Experimental results

When Fe7Pd3 (Fm-3m) is measured, the unit cell is a = 3.753 Å.
Researchers measured RhAs (Pnma) and found that its unit cell is a = 5.65 Å, b = 3.58 Å, c = 6 Å.
Researchers measured KNiSO4F (Pna21, 295 K) and found that its unit cell is a = 12.886 Å, b = 6.421 Å, c = 10.628 Å, 13.74 Å³ per atom.
When GdAgS2 (P21) is measured, the unit cell is 22.65 Å³ per atom.
Researchers measured CaTiSiO5 (C2/c) and found that its unit cell is 11.49 Å³ per atom.
When KAgF3 (Cmmm) is measured, the unit cell is a = 6.186 Å, b = 6.27 Å, c = 4.15 Å, 16.10 Å³ per atom.
Researchers measured Rb2TaCuS4 (Fddd) and found that its unit cell is a = 5.598 Å, b = 13.512 Å, c = 23.854 Å, 28.19 Å³ per atom.
When HoMo6S8 (R-3) is measured, the unit cell is a = 9.067 Å, c = 11.293 Å, 17.87 Å³ per atom.
When K2Cd2O3 (P21/c) is measured, the unit cell is 18.24 Å³ per atom.
When Ni2BiBP2O10 (P21/m, 293 K) is measured, the unit cell is 10.81 Å³ per atom.
Researchers measured HfCoSb (F-43m) and found that its unit cell is a = 6.04 Å.
When C12H30I6N2 (C2/m, 295 K) is measured, the unit cell is a = 21.891 Å, b = 7.609 Å, c = 7.815 Å.
When YMn0.9Fe0.1O3 (P63cm, doped, hexagonal, 6 K) is measured, the unit cell is a = 6.136 Å, c = 11.429 Å.
When Ag2MgAlF7 (Imma, powder) is measured, the unit cell is a = 7.197 Å, b = 10.01 Å, c = 7.571 Å.
Researchers measured Zr2Al3 (Fdd2) and found that its unit cell is a = 9.601 Å, b = 13.906 Å, c = 5.574 Å.
When Sn4PbTe5 (Fm-3m) is measured, the unit cell is a = 6.354 Å.
Researchers measured KBr (Fm-3m, powder) and found that its unit cell is a = 6.6 Å.
Researchers measured Cr2As (P4/nmm) and found that its unit cell is a = 3.592 Å, c = 6.344 Å, 13.64 Å³ per atom.
When BaNaFe2F9 (P21/c) is measured, the unit cell is 13.41 Å³ per atom.
Researchers measured Si0.999555B0.000445O2 (C2/c) and found that its unit cell is a = 7.133 Å, b = 12.389 Å, c = 7.183 Å.
When VO2 (P42/mnm, film, 300 nm) is measured, the unit cell is c = 2.849 Å.
Researchers measured Rb4Ge4Se10 (C2/c) and found that its unit cell is a = 16.095 Å, b = 16.09 Å, c = 9.39 Å.
Researchers measured GeO2 (P42/mnm) and found that its unit cell is a = 4.397 Å, c = 2.862 Å, 9.23 Å³ per atom.
When AgHoMo2O8 (I-4) is measured, the unit cell is a = 5.215 Å, c = 11.436 Å.
Researchers measured Ni2C5Cl4O2 (P-1) and found that its unit cell is 19.71 Å³ per atom.
Researchers measured FePO4 (P3121, powder, berlinite type (alpha-FePO4)) and found that its unit cell is a = 5.027 Å, c = 11.25 Å.
Researchers measured LaNi2 (Fd-3m) and found that its unit cell is a = 7.247 Å, 15.86 Å³ per atom.
Researchers measured Rh2Ir (Fm-3m) and found that its unit cell is a = 3.813 Å.
Researchers measured Rb4PbO3 (Pbca) and found that its unit cell is a = 6.812 Å, b = 11.787 Å, c = 19.799 Å, 24.84 Å³ per atom.
When SbRu (Pnma) is measured, the unit cell is a = 5.961 Å, b = 3.702 Å, c = 6.58 Å.
When C8H24Br3N4O4Pd (C2, 273 K) is measured, the unit cell is 9.53 Å³ per atom.
When YMnO3 (P63cm, powder, hexagonal ferroelectric, 300 K) is measured, the unit cell is a = 6.157 Å, c = 11.418 Å.